ZnLa₂Se₄
Band gap: 1.86 eV

Pb0.67La0.22TiO3
Band gap: 3.26 eV

LaGe
Band gap: 0 eV

LaSF
Band gap: 2.8 eV

Ir₂La
Band gap: 0 eV

La₃Ge₂S₈I
Band gap: 3.1 eV